Ti₂CuS₄ has no energy gap: it is a metal. What is the energy gap of copper cadmium germanium selenide? It is around 1.2 eV. BiCuOS0.5Se0.5 exhibits an energy gap of 0.89 eV. SrTmCuS₃ ($E_g$ = 2.57 eV) is a semiconductor.